The energy gap of Ho3GaS6 is 3.03 eV. Ga2S3 exhibits an energy gap of 2.84 eV. The conduction band of MnGa2Se4 lies around 2.5 eV above its valence band. Y3Ga5O12 has a 6.6 eV energy gap. TiGa3 is a metal (E_g = 0 eV). GaLa3 is a metallic conductor, and has no energy gap. Another example is Ga0.877In0.123As0.112Sb0.888, with an energy gap of approximately 0.58 eV. With an energy gap of about 1.13 eV, CuGa0.25In0.75Se2 is a semiconductor. The energy gap of Ni3Ga is 0 eV, as it is metallic. The energy gap of Li0.5Ag0.5GaSe2 is around 2.2 eV.